{"formula": "NaAlO2 (Pna21, 298 K)", "source": "experimental", "formation enthalpy [kJ/mol]": -1130}
{"formula": "Ba(IO3)2 (C2/c)", "source": "experimental", "formation enthalpy [kJ/mol]": -1027}
{"formula": "ZrN (Fm-3m, 298 K)", "source": "experimental", "formation enthalpy [kJ/mol]": -365.3}
{"formula": "RuSb2 (Pnnm, powder)", "source": "experimental", "formation enthalpy [kJ/mol]": -50.39}
{"formula": "RbReO4 (I41/a)", "source": "experimental", "formation enthalpy [kJ/mol]": -1103}
{"formula": "Ca3Si4 (P63/m, powder, 298 K)", "source": "experimental", "formation enthalpy [kJ/mol]": -284.2}
{"formula": "ZnSb (Pbca, 298 K)", "source": "experimental", "formation enthalpy [kJ/mol]": -15}
{"formula": "NaHF2 (R-3m, 298.15 K)", "source": "experimental", "formation enthalpy [kJ/mol]": -920.1}
{"formula": "MnH10SO9 (P-1, at 298 K)", "source": "experimental", "formation enthalpy [kJ/mol]": -2550}
{"formula": "Ag3Sb (Pmmn, powder)", "source": "experimental", "formation enthalpy [kJ/mol]": 1.13}
{"formula": "Eu2O3 (Ia-3, powder, 298.15 K)", "source": "experimental", "formation enthalpy [kJ/mol]": -1662}
{"formula": "MnO (Fm-3m, 298 K)", "source": "experimental", "formation enthalpy [kJ/mol]": -384.8}